What is the band gap of UFe2Ge2? It has none, as it is a metal.

For copper iron sulfide (CuFeS2), the band gap is 0.53 eV.

The conduction band of Fe0.17ZrSe2 lies 0.43 eV above its valence band.

The valence and conduction bands of iron(III) iodate (Fe(IO3)3) are separated by around 2.1 eV.

The band gap of iron carbide is 0 eV, as it is metallic.

For PbFe2Te4, Eg = 0.55 eV.

The band gap is 7.2 eV in yttrium oxyfluoride, against 0.3 eV in BaFe1.79Se3.

Potassium fluoride (KF) has a wider band gap (10.8 eV) than KCdCO3F (5.11 eV).